The conduction band of KH₃(SeO₃)₂ lies approximately 4.88 eV above its valence band.

KSnAs has a 0.65 eV bandgap.

KZrCuS₃ ($E_g$ = 1.4 eV) is a semiconductor.

$E_g$(KThCuS₃) = 2.95 eV.

KCu₄Se₃ is metallic, so its bandgap is 0 eV.

The bandgap in K₄GeSe₄ amounts to 2.46 eV.